Ca5Bi2(NH)2 is a semiconductor. Its band gap is 0.94 eV.

Nb2N is a metallic conductor, and has no band gap.

Mo2N is a metal, with no band gap.

Take the band gap of C16H24Br2Cl2CuN2 to be approximately 2.09 eV.